For Ti3Sb, the band gap is zero.

For OsTi, the band gap is zero.

Take the band gap of Sr2Ti0.6Mn0.4O4 to be 1.8 eV.

For LiCu3TiSe4, Eg = 1.86 eV.